- Zr2Ni (I4/mcm, polycrystal): Superconducting transition temperature from magnetic susceptibility with Fe on 40% of the Ni sites of Zr2Ni, the top of the dome in Zr2(Ni,Fe): value (experimental) 2.8 K
- BaTiO3 (P4mm, powder): Approximate temperature of the anomaly in the optical band gap of BaTiO3, which falls on heating, at the change from ferroelectric tetragonal (P4mm) to paraelectric cubic (Pm-3m): value (experimental) 395 K
- Cr2NiO4 (Fd-3m, powder): Temperature below which the cubic spinel distorts to tetragonal (Jahn-Teller transition) with all the Ni replaced by Cu, the end of an almost linear rise with Cu content from 317 K in NiCr2O4: value (experimental) 846 K
- Cr2NiO4 (Fd-3m, powder): Temperature at which the transverse Cr moments order antiferromagnetically within the ferrimagnetic state with 20% of the Ni replaced by Cu, raised from 24 K in undoped NiCr2O4 (spinel orthorhombically distorted at this temperature): value (experimental) 67 K
- Co2B (I4/mcm, polycrystal): Ferromagnetic Curie temperature with Mn replacing 5% of the Co (Co1.9Mn0.1B), up from 420 K in undoped Co2B: value (experimental) 449 K
- MgB2 (P6/mmm): Lowering of the superconducting transition temperature of MgB2 when 3% of the Mg is replaced by Co (positive means lower than undoped), as quoted from Li et al. 2010: value (experimental) 2 K
- Na3Co2SbO6 (C2/m): Néel temperature of twin-free single crystals, below which the zero-field order is antiferromagnetic within the honeycomb planes, with zigzag-type wave vectors (±1/2, ±1/2, 0): value (experimental) 6.6 K
- NiS2 (Pa-3): Néel temperature (type I antiferromagnetic order) of semiconducting NiS2-xSex, which stays almost unchanged from pure NiS2 up to x = 0.47: value (experimental) 40 K